For Bi12GeO20, the forbidden gap is around 3.25 eV. How wide is the forbidden gap in trilithium bismuthide? It's 0.7 eV. Bi6Fe2Ti3O18's forbidden gap is around 2.5 eV. The accepted value for the forbidden gap of BiSbYO4Cl is about 2.35 eV.